Li3CaMnN3
Band gap: 1.19 eV

Mg0.457Mn0.543SiN2
Band gap: 3.6 eV

CH4N2O
Band gap: 6.18 eV

copper tetracyanonickelate
Band gap: 2.7 eV

CaSiN2 (orthorhombic)
Band gap: 4.16 eV

C14H14N2O2
Band gap: 2.5 eV

manganese germanium nitride (MnGeN2)
Band gap: 2.5 eV

BC2N
Band gap: 2.0 eV

NaH4C3N3O4
Band gap: 5.06 eV

Na2SrSnS4
Band gap: 3.12 eV